[experimental] Zn (P63/mmc): unit cell = a = 2.665 Å, c = 4.947 Å, 15.21 Å³ per atom
[experimental] Na2CrF4 (P21/c): unit cell = b = 9.549 Å
[experimental] DyCo3B2 (P6/mmm): unit cell = a = 5.029 Å, c = 3.02 Å
[experimental] KSnC2O4F (P21/c, 273 K): unit cell = 15.36 Å³ per atom
[experimental] Th6Mn23 (Fm-3m): unit cell = a = 12.523 Å, 16.93 Å³ per atom
[experimental] U2Ru2In (P4/mbm): unit cell = c = 3.545 Å
[experimental] Nb7Fe3B8 (P6/mmm, powder, hexagonal Nb7Fe3B8 type): unit cell = a = 8.335 Å, c = 3.294 Å
[experimental] MgWO4 (P2/c, powder, wolframite): unit cell = a = 4.689 Å, b = 5.675 Å, c = 4.928 Å
[experimental] Cu10Cd2Sb4S13 (I-43m): unit cell = a = 10.507 Å
[experimental] SbSI (Pnma, powder, 300 K): unit cell = a = 8.533 Å, b = 4.104 Å, c = 10.142 Å
[experimental] BaNiS2 (P4/nmm): unit cell = a = 4.43 Å, c = 8.893 Å, 21.82 Å³ per atom
[experimental] C6H7O3N3 (P21/c, 100 K): unit cell = 9.12 Å³ per atom
[experimental] CoFe2O4 (Fd-3m, nanostructure): unit cell = a = 8.37 Å
[experimental] ZnTe (F-43m, film): unit cell = a = 6.11 Å
[experimental] C4H4N8O2 (P21/c, 153 K): unit cell = a = 7.581 Å, b = 6.325 Å, c = 7.891 Å
[experimental] Ce3Si2S8Br (C2/c): unit cell = 23.59 Å³ per atom